The energy gap of Ba₂Mg(BO₂)₆ is about 6.97 eV.

The valence and conduction bands of K₂Cd(SeO₃)₂ are separated by 4.77 eV.

For Ca₅(PO₄)₂(SiO₄), $E_g$ = 5.16 eV.

Another example is LiGaO₂, with an energy gap of 5.6 eV.

Ba₂Ca(BO₂)₆ is known to have an energy gap of 6.97 eV.

It takes about 3.22 eV to lift an electron across the energy gap of BaTiO₃.